Take the bandgap of LiNb0.25Ta0.75O3 to be about 4.18 eV.

What is the bandgap of LaRu4P12? It has none, as it is a metal.

What is the bandgap of LaIn3? It has none, as it is a metal.

Take the bandgap of SrLa2Ti3O10 to be 3.14 eV.

With a bandgap of approximately 3.0 eV, LaGaS2O is a semiconductor.

What is the bandgap of LaOs4Sb12? It has none, as it is a metal.

LaPd2Sb2 has no bandgap: it is a metal.

It takes 9.7 eV to lift an electron across the bandgap of lanthanum fluoride (LaF3).

What is the bandgap of AlLa? It has none, as it is a metal.

La3Ni4Si4 has a bandgap of 0 eV. It is a metal.